| composition | resistivity [μΩ cm], experimental |
|---|---|
| Ni2Si (Pnma, film, 295 K) | 24 |
| Ir (Fm-3m, film, 100.6 nm, 295 K) | 5.37 |
| Cd2Re2O7 (Fd-3m, cubic pyrochlore, 300 K) | 320 |
| Ni3FeN (Pm-3m, 50 nm, 300 K) | 105 |
| Na2MgPb (P63/mmc, 300 K) | 390 |
| Zr4Rh2O (Fd-3m, polycrystal, 300 K) | 470 |
| V (Im-3m, polycrystal, 293 K) | 19.7 |
| Cu3Sn (Cmcm, polycrystal, 295 K) | 8.93 |